The accepted value for the band gap of mercuric oxide is about 2.2 eV.

Strontium hafnium oxide is an insulator with a band gap of approximately 6.1 eV.

The band gap of HfV₂Ga₄ is 0 eV, as it is metallic.

What is the band gap of hafnium metal (Hf)? It has none, as it is a metal.

HfZn₂ has a band gap of 0 eV. It is a metal.

HfS0.4Se1.6 is characterized by a band gap of 1.35 eV.

Hf₂Ge has no band gap: it is a metal.

The band gap of hafnium digermanide is 0 eV, as it is metallic.

BaHf0.365Zr0.635S3 possesses a band gap of 1.89 eV.

$E_g$(Ba2Hf0.96Zr1.04S6) = 1.92 eV.